Experiment gives SiC (P63mc, 6-layer polytype, in the basal plane, 295 K) a thermal conductivity of 393 W/(m K).
Experiment gives Mg2Sn (Fm-3m, 300 K) a thermal conductivity of 5.9 W/(m K).
Experiments find that MoTe2 (P63/mmc, along c, 300 K) has a thermal conductivity of 2.5 W/(m K).
Experiment gives CoCu2SnSSe3 (I-42m, 97% dense, 298 K) a thermal conductivity of 1.8 W/(m K).
Experiment gives AlHO2 (Pmn21, polycrystal, 295 K) a thermal conductivity of 10.9 W/(m K).
Experiment gives CsCl (Pm-3m, 300 K) a thermal conductivity of 1 W/(m K).
Experiment gives PtSe2 (P-3m1, give or take 0.7, along c, at room temperature, by frequency-domain thermoreflectance, on a bulk crystal) a thermal conductivity of 4.6 W/(m K).
Experiment gives BN (F-43m, 300 K) a thermal conductivity of 760 W/(m K).
Experiments find that Ba0.92Fe4Sb12.04 (Im-3, 97% dense, subtracted, 300 K) has a thermal conductivity of 2.15 W/(m K).
Experiments find that Ho3Ga5O12 (Ia-3d, 300 K) has a thermal conductivity of 6.5 W/(m K).
Experiment gives CdSe (P63mc, polycrystal, subtracted, 295 K) a thermal conductivity of 7.2 W/(m K).
Experiment gives Pb0.8Sn0.2Te0.1Se0.9 (Fm-3m, subtracted, 295 K) a thermal conductivity of 0.83 W/(m K).
Experiments find that CuSbS2 (Pnma, 300 K) has a thermal conductivity of 1.5 W/(m K).
Experiments find that YbMn2Sb2 (P-3m1, subtracted, 295 K) has a thermal conductivity of 2.71 W/(m K).
Experiment gives Cu0.68Ag0.3InTe2 (I-42d, 295 K) a thermal conductivity of 1.75 W/(m K).
Experiment gives SrMoO4 (I41/a, along c, 295 K) a thermal conductivity of 4.16 W/(m K).